Er has a band gap of 0 eV. It is a metal. It takes 3.69 eV to lift an electron across the band gap of NaEr(MoO₄)₂. SrEr₂S₄'s band gap is approximately 3.54 eV. The valence and conduction bands of ErCrO₃ are separated by 3.28 eV. Lu0.5Er0.5VO4 is a wide-gap material. Its band gap is around 3.68 eV. Cu₃DyS₃ is a semiconductor with a band gap of 1.6 eV.